$E_g$(MnV2O6) = 1.31 eV.

La2O2SO4 is an insulator with a bandgap of 5.3 eV.

Take the bandgap of LaMnO3 to be about 1.1 eV.

How wide is the bandgap in Pb2Pd(SeO3)2Cl2? It's around 1.96 eV.

The bandgap in BaFe2(PO4)2 amounts to approximately 1.5 eV.

For Ti0.993V0.007O2, the bandgap is around 3.18 eV.

The accepted value for the bandgap of La4Ge3S6O6 is approximately 3.67 eV.

The accepted value for the bandgap of Sr3Sc2Cu2S2O5 is approximately 3.14 eV.

Take the bandgap of LuPO4 to be approximately 8.27 eV.

ZnMoO4 is a wide-gap material whose bandgap is approximately 3.22 eV.